Band gap
- Cs3Bi1.2Sb0.8Br9: 2.47 eV
- Cu2.95SbSe4: 0.29 eV
- antimony triiodide (SbI3): 2.3 eV
- palladium diantimonide: 0 eV
- Ca3AlSb3: 0.65 eV
- ZrIrSb: 1.9 eV